IrAs2 has a wider bandgap (1.0 eV) than As0.7P0.3 (0.28 eV). OsAs2 exhibits a bandgap of 0.9 eV. Cs2Cr3As3 has a bandgap of 0 eV. It is a metal. Ag3AsO4 (E_g = 1.55 eV) is a semiconductor. What is the bandgap of BAs? It is 1.82 eV.